LiNb0.75Ta0.25O3's band gap is 4.1 eV.

Sr2TiO3F2 exhibits a band gap of approximately 3.36 eV.

C5H6IN3O2 exhibits a band gap of about 2.53 eV.

E_g(Sn3PO4F3) = 4.31 eV.

The conduction band of ScV0.4P0.6O4 lies 3.61 eV above its valence band.

How wide is the band gap in Ca3Ti2O7? It's 3.94 eV.

Consider Er2Ti2S2O5, which has a band gap of around 1.94 eV.

Bi2InTaO7's band gap is 2.81 eV.

The band gap is 5.88 eV in SrSi2O2N2, against 3.5 eV in BaSrZnWO6.